LuFe2 (Fd-3m) by measurement -> melting point 1618 K
Dy (Im-3m) by measurement -> melting point 1682 K
HfCr2 (P63/mmc, polycrystal) by measurement -> melting point 2143 K
KBH4 (Fm-3m, powder) by measurement -> melting point 879 K
Ar (Fm-3m) by measurement -> melting point 84 K
GdNi5 (P6/mmm, polycrystal) by measurement -> melting point 1773 K
DyZn (Pm-3m) by measurement -> melting point 1368 K
Ce3Tl5 (Cmcm) by measurement -> melting point 1373 K
UPt3 (P63/mmc, polycrystal) by measurement -> melting point 1973 K
LiH (Fm-3m) by measurement -> melting point 961 K
Tb (Im-3m) by measurement -> melting point 1632 K
Ho (P63/mmc) by measurement -> melting point 1747 K